BaYSi4N7 possesses a bandgap of around 4.9 eV.

The bandgap of V3AsN is 0 eV, as it is metallic.

Take the bandgap of SmHfO2N to be 2.85 eV.

Ca2BN2Cl is a wide-gap material whose bandgap is approximately 3.99 eV.

Consider MgSnN2, which has a bandgap of about 2.3 eV.

The accepted value for the bandgap of C24H66N6O3Bi3I17 is 1.59 eV.